BaNb₂P₂O₁₁ is characterized by a band gap of approximately 3.55 eV. What is the band gap of GaP0.2As0.8? It is 1.65 eV. Consider Ag₃PS₄, which has a band gap of approximately 2.43 eV. How wide is the band gap in Li₆PS₅Cl? It's 3.88 eV. LaFePO is a metallic conductor, and has no band gap. The band gap of Pb₃P₂S₈ is about 2.4 eV. What is the band gap of Mn₂P? It has none, as it is a metal. The valence and conduction bands of P₂Pd₃S₈ are separated by approximately 2.12 eV. The band gap of Pd₃P is 0 eV, as it is metallic. What is the band gap of LaMnPO? It is about 1.0 eV.